Table 4. Band gap of some solids
Material	$E_g$ (eV)
potassium lead chloride (KPb2Cl5)	4.79
Na3Sn2ClF6	3.88
Pb4SCl6	2.5
gadolinium sesquichloride	0.85
Cs5Cu3Cl6I2	3.74
rubidium hexachlorostannate (Rb2SnCl6)	4.42
bismuth(III) oxychloride	3.22
silver monochloride (AgCl)	3.2
cobalt(II) chloride	3.35
chromium(III) oxychloride	2.8